Values from experiment

Cu (Fm-3m, polycrystal, 293 K): Increase of the electrical resistivity of fcc Cu per at.% of dissolved In at 20 degC, fitted over 0 to 7.5 at.% In (positive means resistivity rises) | lab-measured | value 0.83 1e-8 Ohm m per at.% In